Hg2GeTe4 is characterized by a band gap of about 0.4 eV.

The valence and conduction bands of dimercury diiodide are separated by 2.37 eV.

With a band gap of 2.7 eV, mercuric bromoiodide is a semiconductor.

Take the band gap of AgHgPS4 to be 2.63 eV.

The conduction band of mercury sulfide (HgS) lies approximately 2.0 eV above its valence band.

Mercury (Hg) is metallic, so its band gap is 0 eV.

The valence and conduction bands of KHgSb are separated by 0.2 eV.

The valence and conduction bands of C4H19Cs19Hg7N4Se19 are separated by 2.1 eV.

What is the band gap of Hg3AsS4Br? It is 2.43 eV.

For RbHg, the band gap is zero.